The band gap of KSnSb (0.54 eV) is narrower than that of KMnCuTe₂ (0.95 eV).

How wide is the band gap in KBiSe₂ (alloy)? It's 0.84 eV.

Consider Cs₂KBiCl₆, which has a band gap of about 3.35 eV.